Table 3. Energy gap of some solids
Material	E_g (eV)
BaF₂	10.59
SnI₂(O₃F)₂	4.08